Tetracesium lead hexabromide (Cs4PbBr6) has a wider forbidden gap (3.9 eV) than Sb4Br2O5 (3.4 eV). Another example is Pb3Se2Br2, with a forbidden gap of 1.48 eV. The forbidden gap is 1.65 eV in CsSnIBr2, against 1.38 eV in Cs2TiI2Br4. It takes around 2.65 eV to lift an electron across the forbidden gap of CsPbBr1.2Cl1.8. The accepted value for the forbidden gap of Rb2CuCl2Br2 is 1.88 eV. It takes about 1.6 eV to lift an electron across the forbidden gap of Cs2Au2Br6. Take the forbidden gap of H4Pb3C4Br4O4 to be 3.71 eV. The valence and conduction bands of Cs1.96K0.04AgBiBr6 are separated by approximately 1.75 eV.